GaPO4
Band gap: 7.1 eV

CuGe2P3
Band gap: 0.9 eV

As0.41P0.59
Band gap: 0.19 eV

Rb2InP2S7
Band gap: 3.23 eV